The band gap is 2.6 eV for Mg3As2, 3.06 eV for K2Mg0.5Zn2.5Se4, 3.2 eV for CaMg2N2, 2.59 eV for Ca5Mg4(VO4)6, 2.04 eV for Cs2MgGe3Se8, 3.43 eV for LiMgVO4, 2.7 eV for Sr2MgMoO6, 0 eV for MgAl, 0.26 eV for CaMgSi and 0 eV for Hg3Mg5.